Table 8. Gap of some solids
Material	E_g (eV)
Zr3Al2	0
BaZrN2	1.97
Ti0.95Zr0.05O2	2.81
Ti0.25Zr0.75	0